The band gap of Fe₂Ge₂La is 0 eV, as it is metallic.

Lanthanum sesquitelluride is a semiconductor whose band gap is about 1.4 eV.

LaNi₂Ge₂ is a metal, with no band gap.

LaPdBi has a band gap of around 0.05 eV.

The band gap of Ir₃La₇ is 0 eV, as it is metallic.

What is the band gap of LaRu₂P₂? It has none, as it is a metal.